| Compound | Eg (eV) |
|---|---|
| vanadium | 0 |
| BaV2SeO8 | 2.13 |
| NaV2O5 | 0.9 |
| vanadium arsenide | 0 |
| SrNb2V2O11 | 2.01 |
| BaTa2V2O11 | 2.36 |